| Compound | $E_g$ (eV) |
|---|---|
| Mg0.457Mn0.543SiN2 | 3.6 |
| lithium manganese oxide | 1.2 |
| Mn3Sn | 0 |
| Ba2Mn2Sb2O | 0.59 |
| Ca3Mn2O7 | 1.29 |
| Cu2MnGeS4 | 2.21 |
| YMO (YMnO3) | 1.28 |
| MnC2(SN)2 | 4.2 |
| MnAl3 | 0 |
| manganese aluminum germanide (MnAlGe) | 0 |